| Compound | Band gap (eV) |
|---|---|
| Sr2ScO3CuSe | 2.95 |
| CuBS2 | 3.61 |
| Cu2Se | 1.2 |
| Cs4CuSb2Cl12 | 1.0 |